SmCo₉Si₄ has a bandgap of 0 eV. It is a metal.

Ta₃Si is a metal ($E_g$ = 0 eV).

It takes approximately 6.89 eV to lift an electron across the bandgap of Ba1.9Eu0.1MgSi2O7.

PrSi is a metal, with no bandgap.

What is the bandgap of GdCo₉Si₄? It has none, as it is a metal.

Y₄Si₃S₁₂ is characterized by a bandgap of 2.5 eV.

The bandgap of CuBaSiTe₃ (1.65 eV) is narrower than that of SiP₂ (2.0 eV).

Tb₂Mo₃Si₄ is a metal ($E_g$ = 0 eV).

For ZrSi, the bandgap is zero.